| formula | value [x 10^-5], experimental |
|---|---|
| SiC (P63mc, 4-layer polytype, film): relative lattice mismatch (contraction positive) of a 4H-SiC epilayer with 4.1e17 N atoms per cm3 against its p-type 4H-SiC substrate | 1 |